ZnCu1.6Ag0.4SnSe4 (Eg = 0.95 eV) is a semiconductor.

Consider KBa2SnS4Cl, which has a forbidden gap of 2.3 eV.